Reported measurements

## Sr(CoGe)2 (I4/mmm, powder)
Measured results
unit cell: a = 4.071 Å, c = 10.683 Å

## LuB4Ru4 (I41/acd)
Measured results
unit cell: a = 7.419 Å, c = 14.955 Å, 11.43 Å³ per atom

## YB4Rh4 (P42/nmc)
Measured results
unit cell: a = 5.308 Å, c = 7.403 Å, 11.59 Å³ per atom

## HfPd2Al (Fm-3m, polycrystal)
Measured results
unit cell: a = 6.373 Å